The accepted value for the band gap of PtS is 0.64 eV. The band gap of Cu2CdGeS4 (2.05 eV) is narrower than that of Ga4Pb4GeS12 (2.35 eV). E_g(CsAgCdS2) = 2.42 eV. The valence and conduction bands of MnGa2S4 are separated by around 3.47 eV. The band gap of CsGaS3 is around 2.78 eV. The band gap of La4FeSb2S10 (1.0 eV) is narrower than that of CsYbZnS3 (2.61 eV). Another example is CuAlS2, with a band gap of 3.5 eV. How wide is the band gap in Hg3AsS4Br? It's approximately 2.43 eV.